Task: give the experimental result for Y2C3 (I-43d, a value that varies with sintering conditions, by ac susceptibility, on a polycrystal).
Answer: superconducting temperature 15.7 K

Task: give the experimental result for Ru7B3 (P63mc, from the bulk magnetisation, on a single crystal).
Answer: superconducting temperature 2.6 K

Q: What superconducting temperature has been measured for LaB2Pt2C (I4/mmm)?
A: 10.5 K.

Task: give the experimental result for KC8 (Fddd).
Answer: superconducting temperature 0.14 K

Q: What superconducting temperature has been measured for Mo2C (Pbcn, by magnetisation measurements, on a powder)?
A: 3.2 K.

Task: give the experimental result for UCoGe (Pnma, by specific heat, on a single crystal).
Answer: superconducting temperature 0.44 K

Task: give the experimental result for MgB2 (P6/mmm, by resistivity and magnetic susceptibility, on a polycrystal).
Answer: superconducting temperature 39 K

Q: What superconducting temperature has been measured for YbAlB4 (Cmmm)?
A: 0.08 K.